Energy gap
- InCuSeS: 1.2 eV
- Cu₂CdGeSe₄: 1.2 eV
- Cu₂MgSn₃S₈: 1.65 eV
- Ca₃Cu₂O₄Cl₂: 1.4 eV
- Cu₃TbS₃: 1.62 eV
- CuAlBr₄: 4.39 eV
- Ba(CuSe)₂: 1.63 eV
- Cu0.65Ga0.615Ge0.375S2: 2.36 eV
- Cu₃AsSe₄ (I-42m): 0.88 eV
- UCu₅: 0 eV